Some typical values of the band gap are 3.7 eV for K3GeS3(OH)(H2O), 2.52 eV for C30H38N2O2S2, 0 eV for CeRuSiH and 0.63 eV for SrAlSiH.